{"formula": "Pd (Fm-3m, 295 K): Ti content up to which the room-temperature lattice spacing of fcc Pd contracts progressively as Ti is added; from there to 14.5% Ti the spacing stays constant", "source": "lab-measured", "value [% Ti]": 7}